Ga4SnSe7
Band gap: 2.55 eV

AgIn0.95Sn0.05O2
Band gap: 2.05 eV

Gd2SnSe5
Band gap: 1.7 eV

K2Sn2S8
Band gap: 2.16 eV

Cs2SnGeBr6
Band gap: 1.9 eV

Na2ZnSnS4
Band gap: 3.1 eV

SnS1.62Se0.38
Band gap: 1.79 eV

Ge0.946Sn0.054
Band gap: 0.61 eV

SnS0.8Se1.2
Band gap: 1.53 eV

CsInSnS4
Band gap: 2.92 eV